Band gap
- Ni(HO)2: 3.5 eV
- Cu3O4V: 1.17 eV
- zirconium silicate (ZrSiO4): 6.5 eV
- ZnCaOS: 3.7 eV
- C18H14N2O2S2: 2.46 eV
- yttrium orthoferrite: 2.6 eV
- Sr0.95La0.05TiO3: 3.02 eV
- La2MoO6: 3.65 eV
- strontium metaniobate: 4.18 eV
- Ti0.997V0.003O2: 3.16 eV